Reported measurements

According to lab measurements, Ga2O3 (C2/m, film, beta, monoclinic, XPS energy-loss onset) has a band gap of 4.84 eV.

In the laboratory, BiCuOS (P4/nmm, powder, infrared diffuse reflectance) shows a band gap of 1.07 eV.

According to lab measurements, InCuSnS4 (Fd-3m, photoluminescence, 80 K) has a band gap of 1.58 eV.

In the laboratory, BaS (Fm-3m, film, UV-vis transmittance, 295 K) shows a band gap of 3.8 eV.

In the laboratory, Ba2As2S4.8Se0.2 (P21, diffuse reflectance) shows a band gap of 1.92 eV.

According to lab measurements, Sn0.94Cd0.06O2 (P42/mnm, film, Tauc plot) has a band gap of 3.7 eV.

In the laboratory, SiC (F-43m, cubic 3C zincblende) shows a band gap of 2.4 eV.

According to lab measurements, CdGa2Se4 (I-4, powder, diffuse reflectance, 295 K) has a band gap of 2.47 eV.

According to lab measurements, CdSe (P63mc, film, optical absorption) has a band gap of 1.68 eV.

According to lab measurements, Sn0.91Co0.09S2 (P-3m1, nanostructure, optical transmittance) has a band gap of 1.86 eV.

According to lab measurements, ZnIn2Se3.2Te0.8 (I-42m, film, optical absorption) has a band gap of 1.65 eV.

According to lab measurements, AgInTe2 (I-42d, photoconductivity) has a band gap of 0.95 eV.

According to lab measurements, Mg0.11Zn0.89O (P63mc, optical absorption edge) has a band gap of 3.54 eV.

According to lab measurements, Ti0.944Zr0.056O2 (I41/amd, nanostructure, diffuse reflectance) has a band gap of 3.28 eV.

In the laboratory, DyCrO3 (Pnma, powder, UV-Vis diffuse reflectance) shows a band gap of 3.28 eV.

In the laboratory, Sr2PbO4 (Pbam, powder, orthorhombic Pbam, UV-Vis diffuse reflectance, 300 K) shows a band gap of 1.75 eV.

According to lab measurements, CsSnBr2.01Cl0.99 (Pm-3m, diffuse reflectance) has a band gap of 2.1 eV.

According to lab measurements, MgFe4NiO8 (Fd-3m, diffuse reflectance) has a band gap of 1.85 eV.

In the laboratory, BiOCl (P4/nmm, nanostructure, tetragonal, UV-vis diffuse reflectance) shows a band gap of 3.31 eV.

In the laboratory, Sb2Se2S (Pnma, optical absorption) shows a band gap of 1.25 eV.

According to lab measurements, Sr2Sb2O7 (Imma, powder, UV-vis diffuse reflectance) has a band gap of 3.86 eV.

According to lab measurements, NiI2 (P-3m1, film, 1 layer, scanning tunnelling spectroscopy, 2 K) has a band gap of 2.03 eV.

In the laboratory, Ga1.7Fe0.3O3 (C2/m, film, optical transmission) shows a band gap of 3.54 eV.

According to lab measurements, BaSnO3 (Pm-3m, film, optical transmittance) has a band gap of 3.18 eV.

In the laboratory, GaN (P63mc) shows a band gap of 3.34 eV.

In the laboratory, Pd3P2S8 (P-3m1, trigonal layered kagome, optical transmittance) shows a band gap of 2.0 eV.

According to lab measurements, BaCuTeF (P4/nmm) has a band gap of 2.3 eV.

According to lab measurements, BaMn2As2 (I4/mmm, infrared transmission) has a band gap of 0.86 eV.

In the laboratory, TlGaS2 (C2/c, monoclinic layered, 10 K) shows a band gap of 2.55 eV.

In the laboratory, As2Se3 (P21/c, an indirect gap, at 10 K, by electroabsorption, on a single crystal) shows a band gap of 1.99 eV.

According to lab measurements, CdTe (F-43m, zincblende, spectroscopic ellipsometry) has a band gap of 1.49 eV.

In the laboratory, Zn(SbO3)2 (P42/mnm, UV-vis absorption edge, 295 K) shows a band gap of 3.31 eV.